For Mg2YVO6, Eg = 2.9 eV. V3Ni is a metal, with no band gap. Consider ErV2BiO8, which has a band gap of 2.63 eV. It takes approximately 2.0 eV to lift an electron across the band gap of VOCl.